| Compound | Band gap (eV) |
|---|---|
| Lu0.5Tb0.5VO4 | 3.0 |
| Tb4Ti(SeO)4 | 0.33 |